LiMgP (Eg = 2.43 eV) is a semiconductor.

What is the band gap of UPS? It has none, as it is a metal.

The accepted value for the band gap of cadmium silicon diphosphide (CdSiP2) is approximately 2.2 eV.

Eg(KDP) = 7.0 eV.

How wide is the band gap in indium monophosphide (InP)? It's about 1.35 eV.

Nb3P is a metal (Eg = 0 eV).

The conduction band of CeRu4P12 lies approximately 0.08 eV above its valence band.

How wide is the band gap in Al0.44In0.56P? It's 2.33 eV.

Another example is boron monophosphide (BP), with a band gap of about 2.0 eV.

NaTePO5 is known to have a band gap of 3.83 eV.